Laboratory data

Experiments find that PbTiO3 (P4mm, along c) has a static permittivity of 80.

Experiment gives Cu(BiO2)2 (P4/ncc, along c) a static permittivity of 30.

Experiment gives CuAlO2 (R-3m, in the basal plane) a static permittivity of 9.3.

Experiments find that Ba3Nb2CoO9 (P-3m1, polycrystal) has a static permittivity of 32.

Experiment gives ZnSe (F-43m, 0 K) a static permittivity of 8.8.

Experiments find that Sc0.2Al0.8N (P63mc, along c) has a static permittivity of 15.

Experiment gives BaO (Fm-3m) a static permittivity of 34.

Experiments find that MgF2 (P42/mnm, in the basal plane, at 300 K, by the method of substitution, on a single crystal) has a static permittivity of 5.5.